Experimental results

By experiment, one obtains for Re (P63/mmc, 298.15 K) a standard entropy of 37 J/(mol K).